Thorium(IV) carbide (ThC) has an energy gap of 0 eV. It is a metal. Take the energy gap of CoC2(SN)2 to be 3.2 eV.